Rb2TeBr6 is known to have a gap of 2.19 eV.

Rb2Cd(SeO3)2 possesses a gap of 4.75 eV.

Rb2InP2S7 has a gap of around 3.23 eV.

RbVO3 (Eg = 3.1 eV) is a wide-gap material.

What is the gap of RbCuZrS3? It is 1.44 eV.

The valence and conduction bands of RbSn2Br5 are separated by 3.08 eV.

The gap in Rb2CuCl2Br2 amounts to about 1.88 eV.

The gap of Rb0.25WO3 is 0 eV, as it is metallic.

Rb2Hg6S7 has a 1.55 eV gap.

Rb4GeP4Se12 exhibits a gap of 2.0 eV.